Table 9. Forbidden gap of some solids
Material	$E_g$ (eV)
Cu2CdGeS2.4Se1.6	1.75
Cd₃Mg	0
Cd₃Se₃O₁₀	4.39
cadmium osmate (Cd₂Os₂O₇)	0.08